The valence and conduction bands of CsSbS6 are separated by 2.25 eV. It takes 2.24 eV to lift an electron across the band gap of SrScCuS3.